Cd(LuS2)2
Bandgap: 2.5 eV

TlS2
Bandgap: 1.4 eV

CuHgSCl
Bandgap: 1.52 eV

PtS
Bandgap: 0.64 eV

Sr2MnGe2OS6
Bandgap: 3.2 eV

Y2O2S
Bandgap: 4.7 eV